Some typical values of the forbidden gap are 2.05 eV for gallium(II) selenide (GaSe) and 1.26 eV for Eu4O4Se3.